SrSnO3 has a bandgap of 4.16 eV. LiLaMgWO6 has a bandgap of 3.7 eV. It takes 2.7 eV to lift an electron across the bandgap of Sr2ZnMoO6. The bandgap in Fe2O3 amounts to about 2.2 eV. Sr2MnGe2OS6 has a bandgap of 3.2 eV. What is the bandgap of NaLa(WO4)2? It is about 4.07 eV.